ThS is metallic, so its bandgap is 0 eV. Th3P4 exhibits a bandgap of approximately 0.43 eV. Ir2Si2Th has no bandgap: it is a metal. ThAsSe has a bandgap of 0 eV. It is a metal. ThTl3 is a metal ($E_g$ = 0 eV). AuTh2 is a metal ($E_g$ = 0 eV). ThSO's bandgap is 2.22 eV. Th is a metallic conductor, and has no bandgap. Pt5Th is a metal ($E_g$ = 0 eV). ThC is metallic, so its bandgap is 0 eV.